Values from experiment

formula, source, unit cell
Nb0.603Mn0.558Co1.839 (Fd-3m), experimental, a = 6.7 Å
"NaFeF3 (Cmcm, 300 K)", experimental, "a = 3.14 Å, b = 10.21 Å, c = 7.46 Å, 11.9 Å³ per atom"
CaB3H3O7 (P21/c), experimental, 8.7 Å³ per atom
BaLa2ZnO5 (I4/mcm), experimental, "a = 6.91 Å, c = 11.59 Å, 15.4 Å³ per atom"
"Zn0.95Co0.05O (P63mc, wurtzite)", experimental, a = 3.27 Å
"In2Si2O7 (C2/m, 300 K)", experimental, 11.9 Å³ per atom
AlSbI6 (C2/m), experimental, "a = 16.44 Å, b = 13.18 Å, c = 7.29 Å"
SF6 (P-3m1), experimental, "a = 8.01 Å, c = 4.83 Å, 12.8 Å³ per atom"
TmNi2B2C (I4/mmm), experimental, "a = 3.49 Å, c = 10.61 Å"
Na2O (Fm-3m), experimental, "a = 5.55 Å, 14.2 Å³ per atom"
CoAl0.1Fe1.9O4 (Fd-3m), experimental, a = 8.38 Å
Co2SiO4 (Pnma), experimental, b = 6 Å
"MgB2 (P6/mmm, powder)", experimental, "a = 3.09 Å, c = 3.53 Å"
RbNd2I5 (P21/c), experimental, 41.1 Å³ per atom
"Sr2Fe2O5 (Pbcm, 100 K)", experimental, b = 11.35 Å
"RbHoS2 (R-3m, 293 K)", experimental, "a = 4.04 Å, c = 22.84 Å, 26.9 Å³ per atom"